What is the band gap of Mg2CoH5? It is around 2.0 eV.

CoSn is metallic, so its band gap is 0 eV.